Reported measurements

Researchers measured LaRu2P2 (I4/mmm, to a collapsed tetragonal structure, at 300 K, by x-ray diffraction, on a single crystal) and found that its transition pressure is 4.6 GPa.